| Material | Forbidden gap (eV) |
|---|---|
| Na2W4O13 | 3.1 |
| LaOMnAs | 1.07 |